Measurements on MgV2O4 (Fd-3m, powder, 298 K) yield a unit cell of a = 8.399 Å.
Measurements on CuSiH2O4 (R-3) yield a unit cell of a = 14.698 Å, c = 7.192 Å, 9.34 Å³ per atom.